Iron diarsenide is a narrow-gap material with a forbidden gap of 0.2 eV.

CrFeAs has no forbidden gap: it is a metal.